Laboratory data

formula, source, unit cell
K4BaGe3O9 (C2), measured, 17.3 Å³ per atom
"Na5AlS4 (Pbca, powder, orthorhombic, Na5FeO4 type)", measured, "a = 12.01 Å, b = 7.05 Å, c = 21.56 Å"